compound & method & unit cell \\
\hline
La5Sn3Cl (P63/mcm) & experiment & c = 6.89 Å \\
C7H7CaNO6 (Cc, 293 K) & experiment & 10.67 Å³ per atom \\
Ti2CN (Fm-3m) & experiment & a = 4.281 Å \\
CoFeMnGa (F-43m, powder) & experiment & a = 5.81 Å \\
C12H8Cl2MnN4Se2 (P-1, 100 K) & experiment & 12.43 Å³ per atom \\
C15H13Cl4N3Zn (Imm2, 293 K) & experiment & a = 7.024 Å, b = 13.676 Å, c = 9.398 Å, 12.54 Å³ per atom \\
Li2CuO2 (Immm, orthorhombic Immm, 2 K) & experiment & a = 3.661 Å, b = 2.866 Å, c = 9.397 Å \\
LaNb0.75Sb0.25O4 (C2/c, 293 K) & experiment & c = 5.306 Å \\
CsGd2Ag3Se5 (Cmcm, 153 K) & experiment & a = 4.294 Å, c = 17.501 Å \\
As2O3 (Fd-3m, powder, cubic arsenolite) & experiment & a = 11.06 Å \\
Ti6O (P-31c) & experiment & a = 5.14 Å, c = 9.48 Å, 15.49 Å³ per atom \\
GdHTe (P-6m2) & experiment & a = 4.041 Å \\
Ru0.92Ir0.08Se2 (Pa-3, 300 K) & experiment & a = 5.943 Å \\
Mg0.5Co0.5FeBO4 (Pnma, 296 K) & experiment & b = 3.119 Å \\
Hf3Mn2Ga6 (Pmmn) & experiment & a = 5.376 Å, b = 8.699 Å, c = 7.704 Å, 16.38 Å³ per atom \\
BaFeO3 (R3m, 293 K) & experiment & a = 5.691 Å, c = 27.981 Å, 13.08 Å³ per atom \\